Laboratory data

formula	value (experimental) [cm-1/GPa]
FeSb2 (Pnnm, nanostructure, orthorhombic marcasite-type): B1g(1), linear coefficient at zero pressure of quadratic fit	2.363